| Material | Gap (eV) |
|---|---|
| Cd0.9432Zn0.0568Te | 1.55 |
| Cd0.877Zn0.123Te | 1.58 |
| TmTe | 0.3 |
| BiCuTeO | 0.4 |
| AgTlTe2 | 0.6 |
| Cd0.2595Hg0.7405Te | 0.16 |